Band gap
- boron monosulfide (BS): 3.1 eV
- dimanganese boride: 0 eV
- Li2Pd3B: 0 eV
- magnesium heptaboride: 1.9 eV
- BC2N: 2.0 eV
- BaAl2B2O7: 6.19 eV